The conduction band of FeOCl lies 1.9 eV above its valence band.

Consider NH4Zn2BO3Cl2, which has a band gap of 6.53 eV.

With a band gap of about 1.89 eV, BiSCl is a semiconductor.

For CuBiSCl2, the band gap is 1.44 eV.

CsMgCl3 has a 8.5 eV band gap.

Another example is PbBiO2Cl, with a band gap of 2.55 eV.

Te3Cl2 has a band gap of around 1.52 eV.

Cs2SnCl2.57Br3.43 (Eg = 3.51 eV) is a wide-gap material.

Cs2WO1.3Cl4.7 is known to have a band gap of 1.35 eV.

The accepted value for the band gap of Cs2NaInCl6 is approximately 4.9 eV.